| Crystal | Eg (eV) |
|---|---|
| Li5AlSe4 | 3.65 |
| K0.8Ti1.73Li0.27O4 | 3.79 |
| Li3CuO3 | 0.88 |
| Li3Bi | 0.7 |
| Li0.5Zn0.5Ge1.5Ga0.5N3 | 3.27 |
| LiPd2Ge | 0 |
| LiMgP0.83V0.17O4 | 3.9 |
| LiSn | 0 |
| CsLiMoO4 | 4.2 |
| Li2ZnGeS4 | 4.07 |